| Compound | Gap (eV) |
|---|---|
| LaFS0.25Se0.75 | 2.28 |
| Hg3Bi2S2Cl8 | 3.26 |
| MnSb2S4 | 1.0 |
| ZnPS3 | 3.4 |